formula	melting point (experimental) [K]
NdScO3 (Pnma)	2491
CrSb (P63/mmc)	1383
Al2Ho (Fd-3m)	1803
Eu (Im-3m, polycrystal)	1090
CS2 (Cmce)	162
Pr26Ru8In9 (P4/mbm, polycrystal)	1027
NdTaO4 (I41/a)	2098
BaWO4 (I41/a)	1748